With a bandgap of around 1.3 eV, SrP2 is a semiconductor. For Cs4GeP4Se12, $E_g$ = 2.0 eV. TlErP2Se6 has a 2.13 eV bandgap. With a bandgap of 2.0 eV, CrPS4 (C2) is a semiconductor. The conduction band of CaCd2P2 lies approximately 1.58 eV above its valence band. Another example is ZnP2 (P41212), with a bandgap of about 2.21 eV.